The conduction band of ZnO lies around 3.35 eV above its valence band.

Cu2OSeO3 and Eu2O3 have gaps of 2.5 and 4.3 eV, respectively.

How wide is the gap in AgScO2? It's around 3.8 eV.

For NbO, the gap is zero.

For YMn2O5, the gap is 1.21 eV.

Ni3TeO6 (E_g = 2.6 eV) is a semiconductor.

The gap is 3.2 eV in ScNb(PbO3)2, against 2.5 eV in Pb2.2Sn0.8O4.

The accepted value for the gap of Ba2In2Si3O10S is 4.64 eV.